FeSi₄P₄ is a semiconductor. Its band gap is 1.18 eV. FeGa2.466Al0.534 possesses a band gap of 0.35 eV.